Rubidium iodate has a 4.0 eV band gap. The band gap of trirubidium antimonide (1.0 eV) is narrower than that of K₃Rb₃Zn₄Sn₃Se₁₃ (2.6 eV). Going from rubidium hexaiodoplatinate(IV) to Rb₂Hg₃Sn₂S₈, the band gap rises from 1.33 eV to 2.4 eV. The band gap in RbAgSe₄ amounts to approximately 1.58 eV. RbSb is a semiconductor whose band gap is 0.88 eV. Consider rubidium calcium fluoride (RbCaF₃), which has a band gap of about 10.9 eV. Rb₃Cu₈Se₆ is metallic, so its band gap is 0 eV. Rubidium bromide (E_g = 7.4 eV) is an insulator.